Measured properties

Na2NiCrF7 (Imma, powder) | experimental | unit cell a = 7.183 Å, b = 10.224 Å, c = 7.414 Å
LiH4SNO4 (Pca21, 120 K) | experimental | unit cell a = 10.179 Å, b = 4.946 Å, c = 17.042 Å, 9.75 Å³ per atom